Table 5. Gap of some solids
Material	$E_g$ (eV)
K₂Sn₂S₈	2.16
Gd₄GaSbS₉	2.41
AgSbS₂	1.72
Cu2CdGeS1.6Se2.4	1.61
FeS	0.1
CrSBr	1.5